Tl₃AsS₄ has a 1.8 eV band gap. TlInSe₂ and Tl₃Bi₃(PS₄)₄ have band gaps of 1.21 and 1.88 eV, respectively. The band gap of In0.75Tl0.25 is 0 eV, as it is metallic. Tl₂SiS₃ possesses a band gap of approximately 2.6 eV. For TlFeTe₂, $E_g$ = 0.42 eV.